The bandgap of PtCoO2 is 0 eV, as it is metallic.

PtTl2 is a metal, with no bandgap.